Measured properties

In the laboratory, Hg2I2 (I4/mmm, 298 K) shows a formation enthalpy of -119 kJ/mol. According to lab measurements, MoO3 (Pnma, 298 K) has a formation enthalpy of -745 kJ/mol. In the laboratory, ThIr2 (Fd-3m, give or take 0.035, by high-temperature direct synthesis calorimetry) shows a formation enthalpy of -234 kJ/mol. According to lab measurements, Zr5Sn3 (P63/mcm) has a formation enthalpy of -570 kJ/mol. In the laboratory, HgBr2 (Cmc21, at 298 K) shows a formation enthalpy of -169 kJ/mol. In the laboratory, ErPt2 (Fd-3m, powder) shows a formation enthalpy of -323 kJ/mol. According to lab measurements, Eu2O3 (C2/m, powder, 298 K) has a formation enthalpy of -1650 kJ/mol. According to lab measurements, OsO4 (C2/c, 298 K) has a formation enthalpy of -394 kJ/mol. According to lab measurements, FeI2 (P-3m1, 298.15 K) has a formation enthalpy of -119 kJ/mol. In the laboratory, SnTe (Fm-3m, give or take 0.043, at 298 K, by mass spectrometry of the vapour) shows a formation enthalpy of -61 kJ/mol. In the laboratory, Cu20Ni39Sn41 (P63/mmc, 298 K) shows a formation enthalpy of -2610 kJ/mol. In the laboratory, Cu2.4Ni0.6Sn (Fm-3m, 298 K) shows a formation enthalpy of -47 kJ/mol.